For CsCuS₆, Eg = 2.2 eV. NaSn0.5Mn0.5S2 exhibits a bandgap of around 0.7 eV. The conduction band of ZnEuGeS₄ lies 2.26 eV above its valence band. Y₄Si₃S₁₂ is a semiconductor. Its bandgap is approximately 2.5 eV. Take the bandgap of barium titanium sulfide (BaTiS₃) to be approximately 0.3 eV. C₃₀H₃₈N₂O₂S₂ is a semiconductor with a bandgap of 2.52 eV.